| Crystal | $E_g$ (eV) |
|---|---|
| Mg3P2 | 1.6 |
| Ge30P16Te8 | 0.62 |
| TlSbP2S6 | 2.34 |
| Ag6PS5Cl | 2.01 |